Experimental results

composition & method & unit cell \\
\hline
Ga2HgS4 (I-4) & experiment & a = 5.511 Å, c = 10.239 Å, 22.21 Å³ per atom \\
K2Be3Zn2F12 (P213) & experiment & a = 9.932 Å, 12.89 Å³ per atom \\
CsCd(NO2)3 (R3, powder, 295 K) & experiment & a = 7.731 Å \\
H2CS3 (P21/c) & experiment & 17.76 Å³ per atom \\
H12PtC3N2Cl2 (P21/c, 293 K) & experiment & 10.73 Å³ per atom \\
Ca2H2S2O9 (C2) & experiment & 11.76 Å³ per atom \\
BI3 (P63/m) & experiment & a = 6.991 Å \\
Er0.148Sc0.228Y1.624O3 (C2/m, nanostructure) & experiment & a = 13.84 Å, b = 3.471 Å \\
Al2Cu (I4/mcm) & experiment & a = 6.067 Å, c = 4.877 Å, 14.96 Å³ per atom \\
C8H8O3 (P-1, 296 K) & experiment & 9.77 Å³ per atom \\
Ba0.5Sr0.5MnO3 (P63/mmc, 4H hexagonal perovskite, 300 K) & experiment & a = 5.553 Å, c = 9.154 Å \\
NiBiO3 (P-1, powder, 300 K) & experiment & a = 5.385 Å, b = 5.65 Å, c = 7.708 Å \\
Er0.25Gd0.75VO4 (I41/amd, 298 K) & experiment & a = 7.184 Å, c = 6.329 Å \\
Ag2C5O5N3H3 (P21/c, 150 K) & experiment & 11.20 Å³ per atom \\
PPb2IO7 (P21/c, 293 K) & experiment & 15.01 Å³ per atom \\
P2O5 (Pnma, 233 K) & experiment & a = 9.193 Å, b = 4.89 Å, c = 7.162 Å, 11.50 Å³ per atom \\